Measured properties

NbS2 (P63/mmc, powder) | experimental | unit cell a = 3.32 Å, c = 11.97 Å
LaS0.513Se0.487F (P4/nmm) | experimental | unit cell a = 4.093 Å, c = 7.057 Å